Li2CdSnS4
Gap: 3.26 eV

Pb3.0SBr2.6I1.5
Gap: 2.33 eV

CsCuS6
Gap: 2.2 eV

SnS1.62Se0.38
Gap: 1.79 eV

Na6Pb3(PS4)4
Gap: 2.7 eV

Cu2SiS3
Gap: 2.56 eV